YbGa₅Co is metallic, so its bandgap is 0 eV.

The conduction band of silver gallium selenide (AgGaSe₂) lies around 1.8 eV above its valence band.